NaB3P2S10 is a wide-gap material with a band gap of 3.42 eV.

Ce2S3's band gap is about 2.0 eV.